K2Ti4O9 exhibits a forbidden gap of 3.54 eV.

AgMnO2 has a 1.43 eV forbidden gap.